As measured, Bi2Pd (I4/mmm, tetragonal beta phase, calorimetric) is found to have a Debye temperature of 138 K. Al2SiO5 (Pnnm, elastic) was studied experimentally, and its Debye temperature equals 838 K. As measured, Cr2B (Fddd, Cr2B intermetallic, calorimetric) is found to have a Debye temperature of 804 K. TiSe2 (P-3m1, powder, hexagonal layered, charge density wave state, calorimetric) was studied experimentally, and its Debye temperature equals 251 K. As measured, LaSbTe (P4/nmm, calorimetric) is found to have a Debye temperature of 244.5 K. Al0.995Fe0.005HO2 (Pnma, elastic) was studied experimentally, and its Debye temperature equals 984 K. Zr(WO4)2 (P213, calorimetric) was studied experimentally, and its Debye temperature equals 311 K. As measured, PdGa5 (I4/mcm, calorimetric) is found to have a Debye temperature of 304 K. U2RhIn8 (P4/mmm, tetragonal Ho2CoGa8-type, calorimetric) was studied experimentally, and its Debye temperature equals 150 K. LuOs3B2 (P6/mmm, polycrystal, calorimetric) was studied experimentally, and its Debye temperature equals 355 K. LaCu2Si2 (I4/mmm, polycrystal, calorimetric) was studied experimentally, and its Debye temperature equals 410 K. La(GaPd)2 (Cmme, calorimetric) was studied experimentally, and its Debye temperature equals 174 K.